Table 1. Energy gap of some solids
Material	$E_g$ (eV)
cadmium ferrite (CdFe2O4)	2.3
cadmium tellurite	3.9
cadmium difluoride	8.0
Ba2CdTeO6	3.3
CdSc2S4	2.3
Zn0.11Cd0.89Se	1.82
Cu2CdGeS3.2Se0.8	1.88
cadmium osmate (Cd2Os2O7)	0.08
Ba2Cd(BO2)6	4.59
ZnCd4Te5	1.64